E_g(LiLa₃SnS₇) = 2.4 eV. The band gap of AgBi₃S₅ is 0.6 eV. PdPS is a semiconductor. Its band gap is approximately 1.4 eV. What is the band gap of Cr₂S₃? It is 0.9 eV. It takes 3.8 eV to lift an electron across the band gap of Na₂SrGeS₄. BaPrCuS₃ (E_g = 2.1 eV) is a semiconductor.